| formula | refractive index, lab-measured |
|---|---|
| ZnSO4 (Pnma, at 589 nm, greatest principal value) | 1.67 |
| K2SO4 (Pnma, at 589 nm, least principal value) | 1.494 |
| Pb0.67Cd0.33F2 (Fm-3m, at 632.8 nm) | 1.7049 |
| FeBO3 (R-3c, at 1150 nm, along c) | 2.022 |
| Ge3(BiO3)4 (I-43d, at 589 nm) | 2.109 |
| Li3PO4 (Pnma, powder, at 589 nm, middle principal value) | 1.556 |
| Cs2Ca2S3O12 (P213, powder, at 589 nm) | 1.549 |
| TiCl3 (P63/mcm, film, at 700 nm) | 1.85 |